What is the band gap of Re₂Zr? It has none, as it is a metal. TaReSi is a metallic conductor, and has no band gap.